Take the band gap of Hg4BiS2Cl5 to be approximately 2.52 eV.

What is the band gap of YbV2BiO8? It is 2.6 eV.

The conduction band of Bi2Se3 lies 0.27 eV above its valence band.

The accepted value for the band gap of Bi2Mo3O12 is around 2.88 eV.

Take the band gap of SrFBiS2 to be about 1.07 eV.

For SrPt2Bi2, the band gap is zero.

Bi2Zr2O7 is a semiconductor with a band gap of around 2.27 eV.

Nb3Bi is a metal ($E_g$ = 0 eV).

LiBiO3 has a 1.63 eV band gap.

BiSBr is known to have a band gap of 1.88 eV.